Take the band gap of Ne to be 21.58 eV.

NdMo6Se8 has a band gap of 0 eV. It is a metal.

NdCuO2 ($E_g$ = 3.14 eV) is a wide-gap material.

Nd2O3 ($E_g$ = 4.6 eV) is a wide-gap material.

NdTe2 is a narrow-gap material with a band gap of 0.48 eV.

The accepted value for the band gap of NdInO3 is about 4.13 eV.

It takes approximately 1.6 eV to lift an electron across the band gap of Nd2Se3.

The band gap of NdO is 0 eV, as it is metallic.

Consider NdGaO3, which has a band gap of about 3.8 eV.

It takes around 3.1 eV to lift an electron across the band gap of NdCrO3.